| formula | magnetic order, lab-measured |
|---|---|
| Mn (Fm-3m, in a collinear pattern) | antiferromagnetic |
| NaRuO2 (R-3m, down to 0.05 K, by neutron diffraction, on a powder) | none |
| Sr2MnWO6 (P21/c, at 10 K, by neutron diffraction, on a polycrystal) | antiferromagnetic |
| Mn4Al11 (P-1, down to 2 K, by magnetisation measurements, on single crystals) | antiferromagnetic |
| Nd(BO2)3 (C2/c, down to 0.4 K) | none |
| VC8H8N4Cl2 (I4/mmm, powder, tetragonal layered square lattice) | antiferromagnetic |
| Cu2H3ClO3 (Pnma, on a mineral crystal, at low temperature) | antiferromagnetic |
| Cl5FeH2ORb2 (Pnma, by neutron scattering) | antiferromagnetic |
| MnAs (P63/mmc, hexagonal NiAs-type (alpha)) | ferromagnetic |
| Ni3(PO4)2 (P21/c, at low temperature) | antiferromagnetic |
| InRh2U2 (P4/mbm) | none |
| GePr2Rh3 (R-3m, from magnetic measurements, on a polycrystal, at low temperature) | ferromagnetic |
| Fe2Ge2U (I4/mmm) | none |
| K2CuF4 (Cmce, at low temperature) | ferromagnetic |
| CoF4K2 (I4/mmm, by magnetic measurements, at low temperature) | antiferromagnetic |
| LaMn7O12 (C2/m, at 1.5 K, by neutron diffraction, on a polycrystal) | ferrimagnetic |